Another example is iron disilicide (FeSi2), with a gap of around 0.85 eV. For Fe3Si5Y2, the gap is zero. Barium silicide's gap is around 1.3 eV. For Si4Al2O2N6, the gap is approximately 6.2 eV. What is the gap of calcium disilicide (CaSi2)? It has none, as it is a metal. Zinc silicon arsenide and Ce3I(SiS4)2 have gaps of 1.7 and 2.92 eV, respectively. The gap of Li2In2SiS6 is approximately 3.61 eV. Pentavanadium trisilicide is a metallic conductor, and has no gap. Cu2CdSiS4 ($E_g$ = 2.45 eV) is a semiconductor.